The accepted value for the band gap of CuTlTe2 is about 0.9 eV. MnZnTe2 exhibits a band gap of 2.0 eV.